What is the band gap of CdGeP₂? It is 1.8 eV. With a band gap of 1.6 eV, ZnSnP₁₄ is a semiconductor. LaFe₄P₁₂ has a band gap of 0 eV. It is a metal. For Rb₂InP₂S₇, the band gap is 3.23 eV. CsCuPSe₃ is a semiconductor with a band gap of around 2.44 eV. For LiZnP, the band gap is about 2.04 eV.